Reported measurements

## MnSi (P213, 4.2 K): Saturated moment per Mn atom at 4.2 K under a hydrostatic pressure of 10.2 kbar (0.389 muB at ambient pressure)
Measured results
value: 0.342 muB